| Compound | Band gap (eV) |
|---|---|
| AgInO2 | 1.92 |
| Lu2SO2 | 4.48 |
| GaCuO2 (Pna21) | 1.47 |
| Ca2Nb2O7 | 4.3 |
| LaScO3 | 6.0 |
| HgSO4 | 4.13 |
| GeFe2O4 | 2.3 |
| PbCO3 | 4.4 |
| DyCrO3 | 3.28 |
| Ti0.993V0.007O2 | 3.18 |